Measured properties

Measurements on MnP (Pnma, roughly) yield a Sommerfeld coefficient of 8.3 mJ/(mol K²).